| Crystal | $E_g$ (eV) |
|---|---|
| zirconium tungstate | 4.0 |
| zirconium triselenide (ZrSe₃) | 1.1 |
| ZrGeTe₄ | 0.5 |
| BaZr0.96Fe0.04O3 | 3.4 |
| BaZr0.92Fe0.08O3 | 3.2 |
| CuZr₂ | 0 |
| BaZr0.84Fe0.16O3 | 3.0 |
| Ba4Hf1.056Zr2.944S12 | 1.88 |
| BaHf0.057Zr0.943S3 | 1.87 |
| Zr2.86N3.52O0.48 | 1.75 |